Researchers measured Ca0.9988Sr0.0012CO3 (Pnma) and found that its elastic constant C11 is 101.4 GPa.

Researchers measured LiAl(SiO3)2 (C2/c) and found that its elastic constant C11 is 280.5 GPa.

Researchers measured AlAs (F-43m, film) and found that its elastic constant C11 is 118.9 GPa.

When Fe0.661Ni0.339 (Fm-3m) is measured, the elastic constant C11 is 140 GPa.

Researchers measured TiC (Fm-3m) and found that its elastic constant C11 is 500 GPa.

Researchers measured BaF2 (Fm-3m, 300 K) and found that its elastic constant C11 is 89.15 GPa.